What is the band gap of platinum diarsenide? It is 0.5 eV. E_g(NaAsSe2) = 1.87 eV.